Bandgap
- Rb3Ta2AsS11: 2.21 eV
- elemental rubidium (Rb): 0 eV
- Rb2TiCu2S4: 2.19 eV
- rubidium germanium bromide: 2.74 eV
- rubidium hexaiodotellurate(IV) (Rb2TeI6): 1.43 eV
- Rb2Ag2GeSe4: 1.83 eV
- Rb2Hg3Sn2S8: 2.4 eV
- rubidium calcium trifluoride (RbCaF3): 10.9 eV
- RbHfCuS3: 1.7 eV
- dirubidium telluride (Rb2Te): 3.3 eV